How wide is the band gap in BaNb2P2O11? It's 3.55 eV.

Take the band gap of K3GeS3(OH)(H2O) to be 3.7 eV.

The band gap of silica (SiO2) is about 9.0 eV.

YTaN2O has a 2.1 eV band gap.

C5H6IN3O2 is characterized by a band gap of around 2.53 eV.

Take the band gap of bismuth oxide fluoride (BiOF) to be 3.6 eV.

What is the band gap of Ba2Cd(BO2)6? It is approximately 4.59 eV.

Lead germanate has a 3.2 eV band gap.

It takes 2.96 eV to lift an electron across the band gap of Zn3V2TeO10.

LaZnAsO is a semiconductor. Its band gap is 1.5 eV.